The forbidden gap is 5.68 eV in MgGeO3, against 3.85 eV in NiO. With a forbidden gap of around 3.9 eV, La3NbO7 is a wide-gap material. For CsIO3, the forbidden gap is about 4.2 eV. For BaMoO4, E_g = 4.43 eV. It takes 2.43 eV to lift an electron across the forbidden gap of Sr2GaO3CuS. For NdO, the forbidden gap is zero. AgCrO2's forbidden gap is approximately 1.68 eV. KZn2BO3Br2 has a forbidden gap of 5.93 eV. The conduction band of SrGa2O4 lies around 4.7 eV above its valence band.